Laboratory data

Researchers measured MgO2H2 (P-3m1, at 589 nm, along c) and found that its refractive index is 1.58.
Researchers measured TeO2 (P41212, for light of 1,060 nm polarised in the basal plane) and found that its refractive index is 2.204.
When Li2SiO3 (Cmc21, at 589 nm, least principal value) is measured, the refractive index is 1.591.
Researchers measured Tl3AsSe3 (R3m, at 1553 nm, along c) and found that its refractive index is 3.248.